Sr₂SiS₄ has a 4.35 eV band gap.

The valence and conduction bands of Sr(SbO₃)₂ are separated by 5.0 eV.

For SrTb₂S₄, the band gap is 2.88 eV.

BaSrTa₂(NO₂)₂ is a semiconductor. Its band gap is about 1.95 eV.

Eg(Sr₂MgWO₆) = 3.6 eV.

For SrZn₂P₂, the band gap is approximately 1.7 eV.

For Sr2Ni0.8Zn0.2TeO6, the band gap is 3.76 eV.

Sr is metallic, so its band gap is 0 eV.

SrHfO₃ is known to have a band gap of approximately 6.1 eV.

SrB₆ is characterized by a band gap of approximately 1.0 eV.